Reported measurements

As measured, EuMg2Bi2 (P-3m1, powder, trigonal CaAl2Si2-type, 300 K) is found to have a unit cell of a = 4.772 Å, c = 7.848 Å.
As measured, K2PtAs2 (Cmcm) is found to have a unit cell of a = 6.465 Å.